LaNiAl is metallic, so its band gap is 0 eV.

Al₂Ru is characterized by a band gap of 0.3 eV.